formula & method & unit cell \\
\hline
Ba2Nd0.9Mn0.1MoO6 (I4/m, tetragonal rock-salt-ordered double perovskite, 1.5 K) & experiment & a = 5.966 Å, c = 8.565 Å \\
Li7Pb2 (P-3m1) & experiment & a = 4.751 Å, c = 8.589 Å, 18.66 Å³ per atom \\
C24H19BN2Se (C2/c) & experiment & b = 11.075 Å \\
AgCu2PS4 (Pmn21, 293 K) & experiment & a = 7.632 Å, b = 6.292 Å, c = 6.176 Å \\
Bi2Pt (Pa-3, powder, 293 K) & experiment & a = 6.697 Å \\
SnSe1.97Cl0.03 (P-3m1) & experiment & a = 3.808 Å, c = 6.134 Å \\
YOs2 (P63/mmc, powder, hexagonal Laves C14, MgZn2-type, 300 K) & experiment & a = 5.307 Å, c = 8.79 Å \\
YbSn2Pd (Cmcm) & experiment & a = 4.424 Å, b = 11.086 Å, c = 7.384 Å, 22.63 Å³ per atom \\